Measured properties

| compound | bulk modulus [GPa], experimental |
|---|---|
| TaC0.994 (Fm-3m, 296 K) | 345 |
| CrSBr (Pmmn, powder) | 17 |
| Cu3Sn (Pmmn) | 114 |
| Ta (Im-3m) | 200 |
| ZnGa2Te4 (I-42m, 295 K) | 40 |
| Zr3N4 (I-43d) | 213 |
| ZnP2 (P41212) | 64 |
| MgTi2O5 (Cmcm) | 167 |
| Ar (Fm-3m) | 2.6 |
| CeCoIn5 (P4/mmm, powder, tetragonal HoCoGa5 type, 295 K) | 78 |
| NaSc(GeO3)2 (C2/c) | 79 |
| YRu4P12 (Im-3, powder) | 183 |
| YbMg2Bi2 (P-3m1) | 38 |
| NpTe (Fm-3m) | 62 |
| Eu2O3 (Ia-3, powder, cubic C-type) | 145 |
| Mg0.61Fe0.39O (Fm-3m, 300 K) | 161 |
| Ni2Mo3N (P4132, powder) | 330 |
| Ti3SiC2 (P63/mmc) | 186 |
| C5N4 (R3c) | 4.4 |
| ZnO (P63mc) | 143 |
| Ge (Fd-3m, diamond cubic) | 77 |
| Li3P (P63/mmc, powder, hexagonal Na3As-type, 300 K) | 30 |
| Sb2Te3 (R-3m, powder) | 30 |
| SiC (P63mc, 6H polytype, 300 K) | 226 |
| SnGe3Te4 (R3m) | 34 |
| CrAgSe2 (R3m, roughly, at room temperature, from ultrasonic speeds of sound) | 58 |
| ThSe (Fm-3m) | 125 |
| MgTiO3 (R-3) | 161 |
| Re3B (Cmcm, powder, orthorhombic Re3B) | 320 |
| ZnFe2O4 (Fd-3m, powder) | 174 |